Take the band gap of Cs₂BiAgBr₆ to be about 2.19 eV. E_g(BiBr) = 0.22 eV.